Some typical values of the forbidden gap are 0 eV for Ag5Zn8, 0 eV for Ag4Ge, 0.28 eV for AgPbBiTe3, 3.0 eV for AgI (wurtzite), 2.66 eV for K2Ag2SnS4, 1.85 eV for AgAlSnSe4, 1.1 eV for AgIn5Se8, 1.68 eV for silver chromite, 0.9 eV for Ag3AuSe2 and 2.4 eV for KAgTeS3.